FeTe2 (Pnnm, give or take 0.1, at 4.2 K, by Mössbauer spectroscopy in a field, on a polycrystal, for Fe) by measurement -> field gradient asymmetry 0.2